How wide is the band gap in lithium metavanadate? It's 3.1 eV.

$E_g$(Ba2Cd(BO2)6) = 4.59 eV.

NpSn3 is metallic, so its band gap is 0 eV.

NpIr2 is metallic, so its band gap is 0 eV.